The band gap is 0 eV for RuTi, 0.3 eV for BaTiS₃, 1.63 eV for SrTiN₂, 3.18 eV for Ti0.993V0.007O2, 0 eV for IrTi, 3.6 eV for SrTi(PO₄)₂, 0.78 eV for SnZr0.58Ti0.42Se3, 1.8 eV for Y0.667Cu3Ti4O12, 3.5 eV for Sm₂Ti₂O₇ and 3.5 eV for CsTi0.5W1.5O6.